Reported measurements

compound & method & direction of the moments \\
\hline
MnCO3 (R-3c) & experiment & in the basal plane \\
KFeS2 (C2/c, by neutron diffraction) & experiment & 13.6° from the 5.4 Å axis \\
Fe17N3Sm2 (R-3m) & experiment & along c \\
Ba3Cu2Cl2O4 (Pmma, by magnetisation measurements) & experiment & along the 6.55 Å axis \\
TbGe2Ru2 (I4/mmm, at 4 K, by neutron diffraction) & experiment & along c \\
Ga3Np (Pm-3m, below about 50 K, by neutron diffraction and Mössbauer spectroscopy, on a single crystal) & experiment & along [111] \\
TbNi2Si2 (I4/mmm, of the Tb moments, at 4.2 K, by neutron diffraction, on a polycrystal, for Tb) & experiment & along c \\
NaFeO2 (R-3m, at 3.5 K, by neutron diffraction, on a powder) & experiment & along b \\
NdMg (Pm-3m, on different such axes from site to site, at 10 K, by neutron diffraction, on a single crystal) & experiment & along ⟨110⟩ axes \\
CuSe2O5 (C2/c, with the moments slightly canted from it, at 4.2 K, by magnetisation measurements, on a single crystal) & experiment & along the 4.9 Å axis \\
EuCd2As2 (P-3m1, at 2.3 K, by resonant elastic x-ray scattering, on a single crystal) & experiment & in the basal plane \\
Ge2Pd2U (I4/mmm, at 4.2 K, by neutron diffraction, on a polycrystal) & experiment & along c \\
NiF2 (P42/mnm) & experiment & in the basal plane \\
Fe12P7Tb2 (P-6, of the Tb moments, by neutron diffraction, on a powder, for Tb) & experiment & in the basal plane \\
Pr2CuO4 (I4/mmm, of the Cu moments, by neutron scattering, for Cu) & experiment & in the basal plane \\
HoSi2Pd2 (I4/mmm, from 1.5 to 5 K, by neutron diffraction, on a powder) & experiment & along a \\
Fe7S8 (C2/c, at 11 K, by neutron diffraction) & experiment & at 29° to the layers of iron \\
LuNiO3 (Pnma, at 2 K, by neutron diffraction, on a powder) & experiment & perpendicular to the 5.5 Å axis \\
Nd2Zr2O7 (Fd-3m, in an all-in-all-out pattern, at 0.15 K, by neutron diffraction, on a powder) & experiment & along the local ⟨111⟩ axes \\
CaMn2P2 (P-3m1, turning in a cycloid, at 5 K, by neutron diffraction, on a single crystal) & experiment & in the basal plane \\
ZrZn2 (Fd-3m, at 5 K, by magnetisation, on a single crystal) & experiment & along [111] \\
EuMg2Sb2 (P-3m1, below 8 K, by magnetic susceptibility, on a single crystal) & experiment & in the basal plane \\
LiVCuO4 (Imma, the moments forming a planar spiral, at 0.6 K, by nuclear magnetic resonance, on a single crystal) & experiment & in the plane perpendicular to the 8.76 Å axis \\
NdGaO3 (Pnma) & experiment & along the 7.7 Å axis \\
CuRh2O4 (I41/amd, of the Cu moments, turning in a helix along c, at 4 K, by neutron diffraction, on a powder, for Cu) & experiment & in the basal plane \\
Sr2MnClO3 (P4/nmm) & experiment & along c \\
LaFeAsO (P4/nmm, in tetragonal axes, though the ordered crystal is orthorhombic, at 9.5 K, by neutron diffraction) & experiment & along [110] \\
ErMn6Sn6 (P6/mmm, below 92 K, by neutron diffraction, on a single crystal) & experiment & in the basal plane \\
Sr2NiWO6 (I4/m, at 1.5 K, by neutron diffraction, on a powder) & experiment & about 29° from c, roughly towards [110] \\
MnCuAs (P4/nmm, of the Mn moments, by neutron diffraction, on a 500 nm film, for Mn) & experiment & in the basal plane \\
EuAuAs (P63/mmc, at 2 K, from magnetisation curves, on a single crystal) & experiment & in the basal plane \\
CaCo2P2 (I4/mmm, by neutron diffraction, on a powder) & experiment & in the basal plane \\